LiBa₂InS₄ ($E_g$ = 3.05 eV) is a wide-gap material. The valence and conduction bands of Ca₂SnS₄ are separated by 2.32 eV. Take the bandgap of HgGaInS₄ to be 2.41 eV. Take the bandgap of Rb₂Sn₂S₈ to be 2.16 eV.